TlCu3S2 (C2/m) by measurement -> unit cell a = 14.63 Å, b = 3.863 Å, c = 8.298 Å
TmAl2.997Cr0.003B4O12 (R32, 300 K) by measurement -> unit cell c = 7.214 Å
Ce2Ni7 (P63/mmc) by measurement -> unit cell a = 4.935 Å, c = 24.572 Å, 14.39 Å³ per atom
CuC6O4N8H6 (P21/c, 293 K) by measurement -> unit cell 10.44 Å³ per atom